Laboratory data

Os (P63/mmc, powder, 300 K): Resistance of the volume to hydrostatic pressure, -V dP/dV at zero pressure (isothermal bulk modulus), from a third-order Birch-Murnaghan fit to 75 GPa at room temperature with K0' = 4.0 by measurement -> value 411 GPa
InSe (P63/mmc, 3-layer polytype): Bulk modulus of InSe in the rhombohedral R3m phase (γ polytype) from ultrasound, 35 ± 10 GPa; the modulus itself, not a difference from the P63/mmc phase by measurement -> value 35 GPa
Mn2GeO4 (Pnma, powder, olivine to monoclinic beta phase, 300 K): onset of olivine (Pnma) to monoclinic beta (I2/m) transition by measurement -> value 7.35 GPa
LaBi (Fm-3m, powder): Approximate pressure at which rock-salt LaBi undergoes its structural phase transition on compression (the abstract does not state the structure of the high-pressure phase of LaBi) by measurement -> value 11.5 GPa
Fe (Im-3m): Pressure at which bcc (alpha) iron starts to re-form from hcp (epsilon) iron on releasing hydrostatic pressure (the forward transition starts at 14.9 GPa) by measurement -> value 12 GPa
Sr3Sn2O7 (Cmc21, n=2 Ruddlesden-Popper, polar A2_1am): A2_1am to Pnab, first of three transitions by measurement -> value 2 GPa
LiInSe2 (Pna21, powder): Pressure above which annealing at 210-230 °C turns LiInSe2 into the cation-ordered R-3m (alpha-NaFeO2-type) phase. The annealing starts from the metastable cation-disordered NaCl-type phase, made by compressing Pna21 LiInSe2 beyond 4.2 GPa, so this is a formation threshold and not an equilibrium Pna21 to R-3m transition pressure by measurement -> value 1.5 GPa
CuSbS2 (Pnma): Zero-pressure axial modulus of the c axis (14.51 A, normal to the (001) plane) under hydrostatic pressure up to 10.7 GPa, not biaxial strain. Third-order Birch-Murnaghan fit with K' = 15, on the scale of a volume modulus (linear compressibility is 1/(3K)); positive means that c shortens under pressure by measurement -> value 33 GPa
MoSe2 (P63/mmc): Approximate pressure at which the indirect band gap of bulk 2H-MoSe2 narrows to zero, with no change of crystal structure by measurement -> value 40 GPa
RbMnF4 (Pbcm, powder, orthorhombic to monoclinic, 300 K): orthorhombic Pmab to monoclinic by measurement -> value 4.5 GPa
Ni (Fm-3m, film): Reduced (nanoindentation) Young's modulus of Ni with 44% of the Ni atoms replaced by Cu, down from 182 GPa for a pure Ni film made the same way by measurement -> value 170 GPa
B2O3 (P3121): Approximate pressure at which trigonal B2O3-I (P3121) transforms, at high temperature, into the denser orthorhombic B2O3-II (Cmc21); B2O3-I is the form stable at normal pressure by measurement -> value 4 GPa